Laboratory data

| formula | band gap [eV], experimental |
|---|---|
| ZnS (F-43m, film, optical absorption) | 3.59 |
| Ti0.96Gd0.01Mo0.03O2 (I41/amd, doped, anatase, diffuse reflectance) | 2.63 |
| InAgO2 (R-3m, 3-layer polytype, powder, diffuse reflectance) | 2.1 |
| Zn3N2 (Ia-3, film, cubic) | 1.23 |
| Al2Se3 (Cc) | 3.1 |
| Ni0.54Mg0.46O (Fm-3m, film) | 4.38 |
| SnSe (Pnma, infrared absorption edge, 300 K) | 0.85 |
| Mg0.873Sn0.127O (Fm-3m, film, Optical absorption) | 5.79 |
| Al0.593Ga0.407N (P63mc, wurtzite (hexagonal), spectroscopic transmittance/reflectance) | 4.56 |
| Zn2PN3 (Cmc21, powder, N K-edge X-ray emission and absorption spectroscopy) | 4.2 |
| InS (Pnnm, optical measurements, 300 K) | 1.9 |
| Pb0.97Ge0.03Se (Fm-3m, infrared diffuse reflectance, 295 K) | 0.25 |
| SnSe2 (P-3m1, piezoreflectance and absorption) | 1.23 |
| Dy3GaS6 (Cmc21, powder, optical absorption edge) | 2.8 |
| BaTaO2N (Pm-3m, powder, UV-vis diffuse reflectance) | 1.88 |
| InAs (F-43m, surface, zincblende, scanning tunneling spectroscopy, 300 K) | 0.3 |
| SnS0.57Se0.43 (Pnma, diffuse reflectance) | 1.1 |
| KTaO3 (Pm-3m, powder, diffuse reflectance absorption spectroscopy) | 3.6 |
| Bi2Ga4O9 (Pbam, powder) | 2.75 |
| Ce2O3 (P-3m1, optical measurement) | 2.4 |
| CuAlS2 (I-42d) | 3.46 |
| PrO2 (Fm-3m, powder, fluorite, diffuse reflectance) | 2.0 |
| BaGa2SiS6 (R3) | 3.75 |
| CuFeS2 (I-42d) | 0.53 |
| BaZrS3 (Pnma, powder, distorted perovskite, diffuse reflectance and transmittance) | 1.83 |
| K2BaP2S6 (Pna21, powder, UV-vis diffuse reflectance, 295 K) | 4.1 |
| P (Cmce, black phosphorus (orthorhombic, layered), FTIR reflectivity, 12 K) | 0.28 |
| TlInS2 (C2/c, layered, fundamental absorption edge) | 2.28 |
| CaCuP (P63/mmc, film, hexagonal, planar Cu-P sheets, optical transmission and reflection) | 0.9 |
| Tl2CdSnSe4 (I-42m, optical) | 1.39 |
| SrSnO3 (Pnma, film, 340 nm, optical transmittance) | 4.57 |
| Pb10Ag3Sb11S28 (Pnma, powder, diffuse reflectance absorption edge) | 1.39 |